Experimental results

| compound | unit cell, experimental |
|---|---|
| C8H12O6U (P-1, 298 K) | 9.39 Å³ per atom |
| LaCuSeO (P4/nmm) | c = 8.798 Å |